With an energy gap of 2.55 eV, CsAgPSe₃ is a semiconductor.

For LiCdP, the energy gap is around 1.3 eV.

For CaCd₂P₂, $E_g$ = 1.58 eV.

Na₆Pb₃(PS₄)₄ is characterized by an energy gap of 2.7 eV.

For Li₃GaP₂, $E_g$ = 2.18 eV.

How wide is the energy gap in InAs0.66P0.34? It's around 0.7 eV.

BaGe₇P₁₂ has a wider energy gap (1.6 eV) than SrCd₂P₂ (1.29 eV).

Nickel phosphorus trisulfide is a semiconductor with an energy gap of around 1.6 eV.

With an energy gap of 0.05 eV, UFe₄P₁₂ is a narrow-gap material.